| Crystal | E_g (eV) |
|---|---|
| strontium tetraborate | 10.33 |
| Be0.6Zn0.4O | 5.01 |
| K3GeS3(OH)(H2O) | 3.7 |
| V2PO5 | 0.48 |
| Pr3WO6Cl3 | 3.34 |
| cesium molybdenyl iodate | 3.1 |
| ZnCd3O4 | 2.8 |
| Al0.2Ga1.8O3 | 4.79 |
| Cu3O4V | 1.17 |
| Zn0.07Ga0.93N0.93O0.07 | 2.89 |